Experiments find that In6Se7 (P21/m, microthermoreflectance, 20 K) has a smallest direct gap of 0.81 eV.
Experiments find that GeSe (Pnma, nanostructure, 4 layers, diffuse reflectance) has a smallest direct gap of 1.52 eV.
Experiment gives Ba5Nb4O15 (P-3m1, powder, diffuse reflectance) a smallest direct gap of 3.9 eV.
Experiments find that GaSe (P-6m2, film, layered hexagonal, diffuse reflectance) has a smallest direct gap of 1.97 eV.
Experiment gives Cu2SrSiS4 (P31, powder, diffuse reflectance) a smallest direct gap of 3.4 eV.
Experiments find that BiSBr (Pnma, nanostructure, optical absorption) has a smallest direct gap of 2.25 eV.
Experiment gives BaBi0.7Ta0.3O3 (R-3, film, optical absorption) a smallest direct gap of 2.25 eV.
Experiments find that BaZrO3 (Pm-3m, cubic perovskite, UV-visible transmittance) has a smallest direct gap of 4.89 eV.
Experiment gives Al0.3Ga1.7O3 (C2/m, film, generalized ellipsometry) a smallest direct gap of 5.31 eV.
Experiments find that Sr3Ir2O7 (I4/mmm, optical conductivity from ab-plane reflectivity, 10 K) has a smallest direct gap of 0.3 eV.
Experiment gives LuMnO3 (P63cm, film, direct Tauc plot) a smallest direct gap of 1.5 eV.
Experiments find that SrTmCuSe3 (Cmcm, powder, optical absorption) has a smallest direct gap of 2.33 eV.